Table 8. Bandgap of some solids
Material	$E_g$ (eV)
GaInO₃	3.3
In0.8Ga1.2HgSe4	1.89
La₃SnGa₅O₁₄	4.6
KGaGeSe₄	2.32